What is the forbidden gap of CdAg? It has none, as it is a metal.

The forbidden gap of cadmium metal is 0 eV, as it is metallic.

Cadmium difluoride (CdF2) is an insulator. Its forbidden gap is 8.0 eV.

Eg(Cd0.37Zn0.63Se) = 2.23 eV.

Cd2Hg2Br2S2 has a 2.41 eV forbidden gap.

It takes 2.78 eV to lift an electron across the forbidden gap of Cd2BiVO6.